{"formula": "FeB (Pnma)", "source": "experimental", "unit cell": "a = 4.053 Å, b = 2.946 Å, c = 5.495 Å, 8.20 Å³ per atom"}
{"formula": "Li2WO4 (R-3, powder)", "source": "experimental", "unit cell": "a = 14.376 Å, c = 9.616 Å"}
{"formula": "CH2ON (P21/c, 293 K)", "source": "experimental", "unit cell": "9.66 Å³ per atom"}
{"formula": "C16H22Br6F2N2Sn (P-1, 296 K)", "source": "experimental", "unit cell": "12.91 Å³ per atom"}